Some typical values of the bandgap are 2.08 eV for CuGaSSe and 0.9 eV for In₄S₅.